Energy gap
- C16H24Br2Cl2CuN2: 2.09 eV
- CuAlBr2Cl2: 4.39 eV
- CsPbBr1.8Cl1.2: 2.53 eV
- Mo6S3Br6: 1.64 eV